LiCu₃TiS₄ (Eg = 2.23 eV) is a semiconductor.

Ti0.99Sn0.01O2's band gap is around 3.32 eV.

Eg(SrLa₄Ti₄O₁₅) = 3.82 eV.

What is the band gap of titanium diboride? It has none, as it is a metal.

For PtTi₃, the band gap is zero.

Calcium titanate is a wide-gap material whose band gap is 3.5 eV.

Sr₂TiO₃F₂ is known to have a band gap of approximately 3.36 eV.

Magnesium titanate (MgTiO₃) (Eg = 3.7 eV) is a wide-gap material.

The band gap of Ti₂AlC is 0 eV, as it is metallic.

With a band gap of 3.15 eV, Sr0.93La0.07TiO3 is a wide-gap material.